Yttrium (Y) has no band gap: it is a metal. The accepted value for the band gap of yttrium nickel manganite is around 1.68 eV. The band gap in Ba₃Y₄O₉ amounts to 5.59 eV. YV₂Al₂₀ has a band gap of 0 eV. It is a metal. The band gap in yttrium aluminum borate (YAl₃(BO₃)₄) amounts to about 7.5 eV. What is the band gap of Ir₃Si₅Y₂? It has none, as it is a metal. Take the band gap of Y₃Si₅N₉O to be 4.0 eV. What is the band gap of YNi₄B? It has none, as it is a metal. Y6Si2.5S14 is a semiconductor whose band gap is 2.4 eV. Cu₃YS₃ has a 1.78 eV band gap.